BaSn(PO4)2
Gap: 3.65 eV

cesium molybdenyl iodate
Gap: 3.1 eV

gadolinium niobate (GdNbO4)
Gap: 4.93 eV

gadolinium orthosilicate
Gap: 5.95 eV

Sr2V2Se3O13
Gap: 2.96 eV

lithium gallate
Gap: 5.6 eV